Reported measurements

composition & method & unit cell \\
\hline
LuHoV2O8 (I41/amd) & experiment & a = 7.075 Å, c = 6.263 Å \\
CoH15PdN5Cl5 (Pna21) & experiment & a = 16.344 Å, b = 9.424 Å, c = 7.968 Å, 11.36 Å³ per atom \\
LaSi2Ir2 (I4/mmm) & experiment & a = 4.094 Å, c = 10.248 Å, 17.18 Å³ per atom \\
Te3As2 (C2/m, 300 K) & experiment & 28.35 Å³ per atom \\
BaPt2 (Fd-3m, powder) & experiment & a = 7.92 Å \\
Ba0.5Sr0.5Ti0.4Zr0.6O3 (Pm-3m) & experiment & a = 4.082 Å \\
RbFeGeO4 (Ima2, 301 K) & experiment & a = 8.91 Å, b = 9.314 Å, c = 5.632 Å \\
CsCaP3O9 (Pnma, 293 K) & experiment & a = 9.829 Å, b = 7.564 Å, c = 12.79 Å, 16.98 Å³ per atom \\
Ca4P2O (I4/mmm) & experiment & a = 4.497 Å \\
TiFe0.665Co0.5Sb (F-43m, Heusler phase with partly filled 4d site, 300 K) & experiment & a = 5.919 Å \\
LaV2IO9 (Pbcm, 293 K) & experiment & a = 7.077 Å, b = 14.62 Å, c = 7.305 Å, 14.53 Å³ per atom \\
P4S3I2 (Pnma) & experiment & a = 9.399 Å, b = 16.343 Å, c = 6.657 Å, 28.40 Å³ per atom \\
Na3Li3In2F12 (Ia-3d) & experiment & a = 12.693 Å, 12.78 Å³ per atom \\
(NH4)3VO8 (I-42m, powder) & experiment & c = 8.194 Å \\
TlCuHfSe3 (Cmcm) & experiment & a = 3.831 Å, b = 14.409 Å, c = 10.124 Å \\
RbMnP (P4/nmm, powder, 292 K) & experiment & a = 4.284 Å \\